For Cu6Si6O18, E_g = 3.52 eV. SrLaCuS3 (E_g = 1.86 eV) is a semiconductor.